Values from experiment

When InAlMgO4 (R-3m) is measured, the unit cell is a = 3.29 Å, c = 25.66 Å. Researchers measured Cs5Ti6AgSe27 (P31c, 153 K) and found that its unit cell is a = 13.571 Å, c = 13.937 Å, 28.50 Å³ per atom. When Zn2Te3O8 (C2/c, powder) is measured, the unit cell is b = 5.198 Å. Researchers measured KMoP2O7 (P21/c) and found that its unit cell is 13.87 Å³ per atom. Researchers measured K3SiTe3 (C2/m) and found that its unit cell is 37.13 Å³ per atom. Researchers measured HgS (F-43m, 295 K) and found that its unit cell is a = 5.841 Å. Researchers measured Ti3SiC2 (P63/mmc, powder) and found that its unit cell is a = 3.065 Å, c = 17.67 Å. When K2InH2Cl5O (Pnma) is measured, the unit cell is a = 13.905 Å, b = 9.952 Å, c = 7.185 Å, 22.60 Å³ per atom.